H7C3NO2 (P21/c, 293 K) by measurement -> unit cell 9.01 Å³ per atom
Rb2Mo2O7 (Ama2, 293 K) by measurement -> unit cell a = 11.889 Å, b = 12.83 Å, c = 10.246 Å, 17.76 Å³ per atom